Experimental results

When UCo (I213, from the magnetic susceptibility) is measured, the magnetic order is none.